Laboratory data

compound, source, value [eV]
"NbSe2 (P63/mmc, 6-layer polytype, film, 1 layer): Depth below the Fermi level of the electronic resonance of an isolated Mo atom on a Nb site in metallic monolayer NbSe2 (positive means below the Fermi level; dilute Mo, 2% or less)", experimental, 0.45
"Ga2O3 (C2/m, nanostructure): Photon energy of the extra ultraviolet cathodoluminescence band that appears when beta-Ga2O3 is doped with F on O sites (F amount not quantified). It lies above the host's self-trapped-hole band at 3.40 eV and is assigned to recombination between shallow F donors and deep acceptors; it is not the band gap", experimental, 3.64
"Si (Fd-3m): Arrhenius activation energy for diffusion of dilute Bi dopant atoms in silicon, measured between 1190 and 1394 degC (uncertainty 0.06 eV); a positive barrier to diffusion, not an energy of substitution", experimental, 3.85
"FePSe3 (R-3): Activation energy Ea of the resistivity of R-3 FePSe3 under 2.0 GPa of hydrostatic pressure, from rho ~ exp(Ea/kT) above 250 K (a transport energy, not an optical gap; it falls as pressure rises)", experimental, 0.24
"TiO2 (I41/amd, powder): Approximate optical band gap of anatase with 2.8% to 10.6% Ti vacancies; the same as for the vacancy-free reference, so no shift was resolved", experimental, 3.1
"AlCuS2 (I-42d, powder, 298 K): Photon energy of the broad orange photoluminescence band at 298 K in defective CuAlS2 annealed at 1073 K (band gap about 3.5 eV); attributed, with the help of calculations, to recombination between Al-on-Cu antisite donors and Cu-vacancy acceptors", experimental, 1.9
"C (P63/mmc, film, 1 layer, 300 K): Threshold kinetic energy for knocking out a carbon atom next to an isolated three-coordinated substitutional Si atom in monolayer graphene, leaving four-coordinated Si. It is a dynamic displacement threshold fitted to very few damage events under 55-60 keV electrons, not a vacancy formation energy", experimental, 14.44
"GaAs (F-43m, film, 12 K): Bowing (x^2 coefficient) of the indirect Gamma-X gap of AlxGa1-xAs, in the fit Eg = 1.988 + 0.207x + 0.055x^2 eV to data for Al fractions 0.38 < x < 0.81; positive means the gap lies below the straight line between the end members", experimental, 0.055